Bandgap
- Tl2Sn(AsSe3)2: 1.08 eV
- Cs3BAs2: 1.8 eV